For URu₂Al₁₀, the bandgap is zero.

What is the bandgap of UPd₂Sn? It has none, as it is a metal.

For uranium beryllide (UBe₁₃), the bandgap is zero.

Take the bandgap of thulium vanadate (TmVO₄) to be approximately 3.7 eV.